By experiment, one obtains for MnSe2 (Pa-3, by magnetic susceptibility) a Néel temperature of 47.4 K. By experiment, one obtains for YbNiAl (P-62m, of the Yb moments, for Yb) a Néel temperature of 2.9 K.